Pd3Sn2 is a metallic conductor, and has no bandgap. NpRh2Sn is a metallic conductor, and has no bandgap. Ca2SnO4's bandgap is around 5.05 eV. La2SnSe5 exhibits a bandgap of around 1.65 eV. Zr3Sn is a metal (Eg = 0 eV). Take the bandgap of BaZr0.5Sn0.5O3 to be around 4.2 eV.